The conduction band of MoSe2 lies about 1.1 eV above its valence band. The forbidden gap of GaTe0.65Se0.35 is 1.8 eV.